For PrRu4Sb12, the bandgap is zero. Pb2Ru2O6.5 is metallic, so its bandgap is 0 eV. SrRuO3 is a metal, with no bandgap. RuSe2 is a semiconductor whose bandgap is approximately 0.9 eV. For CeRuSi, the bandgap is zero. Ru2UZn20 is a metal, with no bandgap. For EuRu4Sb12, the bandgap is zero. RuSb2Te possesses a bandgap of approximately 1.2 eV. B4Ru4Sc is metallic, so its bandgap is 0 eV. Mo0.5Ru0.5 is a metallic conductor, and has no bandgap.